The band gap of LiNb3O8 is 3.71 eV. AgNbO3 has a band gap of 2.8 eV.